Na₂MoO₄ is a wide-gap material whose energy gap is around 4.57 eV. For Ba0.4Sr0.6Nb2O6, E_g = 3.35 eV. The valence and conduction bands of KSc(SeO₃)₂ are separated by about 5.4 eV. For CsH₃(SeO₃)₂, the energy gap is about 4.77 eV.